For dicerium trisulfide (Ce2S3), Eg = 2.0 eV.

For AgHgAsS3, the band gap is 1.9 eV.